BaSe3
Band gap: 1.6 eV

TaSSe
Band gap: 0 eV

Cs6Sn2Se4(PSe5)2
Band gap: 2.09 eV

InCuSeS
Band gap: 1.2 eV

CuGaS1.5Se0.5
Band gap: 2.29 eV

Cs2CdGe3Se8
Band gap: 2.49 eV

Na8Mn2(Ge2Se6)2
Band gap: 1.95 eV

CuGa3Se5
Band gap: 1.82 eV

AgIn5Se8
Band gap: 1.1 eV

Cu3NbS3.2Se0.8
Band gap: 2.43 eV